CdSnSBr2
Band gap: 2.72 eV

CsPb2Cl0.93Br4.07
Band gap: 3.88 eV